Band gap
- AlN: 6.2 eV
- Zn₂PN₃: 3.7 eV
- Bi₂O₂(OH)(NO₃): 3.24 eV
- LuN: 1.6 eV